GaInO₃
Band-gap energy: 3.3 eV

CuAlGaO₄
Band-gap energy: 1.87 eV

FeGa2.724Al0.276
Band-gap energy: 0.42 eV

Ga2Se1.2Te1.8
Band-gap energy: 1.3 eV

Zn0.5Mg0.5Ga2O4
Band-gap energy: 4.75 eV

Ba₂GaSe₄
Band-gap energy: 1.63 eV